BaZr0.8Sn0.2O3 is known to have a bandgap of approximately 4.5 eV.

HgSn is metallic, so its bandgap is 0 eV.

InTlSnS4 possesses a bandgap of 1.8 eV.

SmSF is known to have a bandgap of approximately 2.53 eV.